| Material | Forbidden gap (eV) |
|---|---|
| La2MoO6 | 3.65 |
| LaZn | 0 |